Tl4Sn5S12 is a semiconductor with a band gap of 1.51 eV. Tl0.9In0.9Sn0.1Se2 has a 1.66 eV band gap. Na3CuSnSe4 is a semiconductor with a band gap of about 2.07 eV. The accepted value for the band gap of SnS1.74Se0.26 is 1.92 eV. The band gap of Sn (white) is 0 eV, as it is metallic. For LiSn, the band gap is zero.